The band gap in SnS1.2Se0.8 amounts to around 1.71 eV.

The accepted value for the band gap of Y₂O₂S is approximately 4.7 eV.

Another example is ZnDy₂S₄, with a band gap of 3.1 eV.

With a band gap of around 1.41 eV, Sn₃Se₅S is a semiconductor.